The band-gap energy is 1.98 eV for Ga2GeSnSe6, 2.09 eV for Cs6Sn2Se4(PSe5)2, 0.78 eV for SnZr0.58Ti0.42Se3 and 1.6 eV for Pb4SeBr6.